Band gap
- OsB2: 0 eV
- OsP2: 1.2 eV
- PrOs4Sb12: 0 eV
- AlOs: 0 eV
- LuOs3B2: 0 eV
- Sb2Os: 0.2 eV
- Sc6OsTe2: 0 eV
- TiOsP: 0 eV
- Cd2Os2O7: 0.08 eV
- LaOs4P12: 0 eV